The conduction band of lanthanum iodide (LaI₃) lies 3.3 eV above its valence band.

Tm(IO₃)₃ ($E_g$ = 4.1 eV) is a wide-gap material.

It takes around 2.07 eV to lift an electron across the forbidden gap of Cs₃Bi₂I₆Cl₃.

The valence and conduction bands of Cs2SnI0.43Cl5.57 are separated by around 3.32 eV.

Another example is potassium iodide, with a forbidden gap of 6.2 eV.

CuTeI has a wider forbidden gap (1.4 eV) than Ag₃SI (β) (1.11 eV).

Bi₄BrI₃O₄ is characterized by a forbidden gap of approximately 1.78 eV.

Ag0.65Bi0.45I2 has a 1.5 eV forbidden gap.

The conduction band of mercuric bromoiodide lies 2.7 eV above its valence band.